ScBr3 is a wide-gap material. Its bandgap is 3.5 eV. CsSnBr0.99Cl2.01 is known to have a bandgap of about 2.42 eV. For Cs2Au2Br6, the bandgap is 1.6 eV. With a bandgap of 2.33 eV, Pb3.0SBr2.6I1.5 is a semiconductor.